The conduction band of InPS₄ lies 3.44 eV above its valence band. The forbidden gap is 3.86 eV in silver sulfate (Ag₂SO₄), against 1.44 eV in CuPb₁₃Sb₇S₂₄. Consider Cu3NbS3.2Se0.8, which has a forbidden gap of around 2.43 eV.